formula, source, value [cm3/mol]
"MgSiO3 (Pnma): Molar volume at x = 1 of the straight line fitted to measured ambient volumes of Mg(1-x)Fe(x)SiO3 perovskite, Fe2+ replacing Mg (extrapolated from Mg-rich samples; pure MgSiO3 is 24.447 cm3/mol, so Fe expands the cell)", experimental, 25.339
"TiN (Fm-3m, powder, 298 K): Molar volume (per mole of Ti) at 298 K of rock-salt Ti(C,N) with nearly all N replaced, C on 95.5% and N on 1.0% of the anion sites, up from 11.48 cm3/mol for nearly pure TiN", experimental, 12.19
"NaCl (Fm-3m): Activation volume for migration of a Na vacancy in NaCl, per mole of vacancies; positive means the crystal expands during the hop", experimental, 6.6
"YVO4 (I41/amd): Decrease in molar volume of YVO4 on going from the zircon type (I41/amd) to the scheelite type (I41/a), zircon minus scheelite; the density rises from 4.24 to 4.74 g/cm3", experimental, 5.07